Ge3Rh5 is a metal (E_g = 0 eV).

What is the bandgap of RhGe4? It has none, as it is a metal.

YRh3B is a metal, with no bandgap.

LaRhSn is a metal, with no bandgap.

What is the bandgap of B4Rh4Th? It has none, as it is a metal.

LuRhO3 is known to have a bandgap of 2.2 eV.

Bi3Rh is a metallic conductor, and has no bandgap.

What is the bandgap of RhW? It has none, as it is a metal.

AsRh is a metal (E_g = 0 eV).

How wide is the bandgap in RhSe3? It's 0.7 eV.